| compound | thermal conductivity [W/(m K)], experimental |
|---|---|
| Ge2TeSe (R3m, subtracted, 300 K) | 1 |